PdS
Forbidden gap: 1.6 eV

Ce6Si4S17
Forbidden gap: 2.56 eV

Cu2GeS1.8Se1.2
Forbidden gap: 1.43 eV

Sr2Sb2S3O2
Forbidden gap: 2.44 eV

KSbS2
Forbidden gap: 1.67 eV

ZnSc2S4
Forbidden gap: 2.1 eV

B2S3
Forbidden gap: 3.7 eV

CuAlS2
Forbidden gap: 3.5 eV

KZrCuS3
Forbidden gap: 1.4 eV

Nd2SO2
Forbidden gap: 4.28 eV